CaMnO3
Band gap: 1.55 eV

LaMnO3
Band gap: 1.1 eV

Mg0.375Mn0.625GeN2
Band gap: 2.7 eV

Mn2Al3
Band gap: 0 eV

MoC
Band gap: 0 eV

Mo6Te8
Band gap: 0 eV

NaEr(MoO4)2
Band gap: 3.69 eV

Ag2Mo3Te3O16
Band gap: 2.85 eV

Li2CuMo2O8
Band gap: 1.54 eV

Na2MoO4
Band gap: 4.57 eV